Table 7. Forbidden gap of some solids
Material	Eg (eV)
NiAl₃	0
Al₄SiC₄	2.5
SrCo₂Al₉	0
AlBMo	0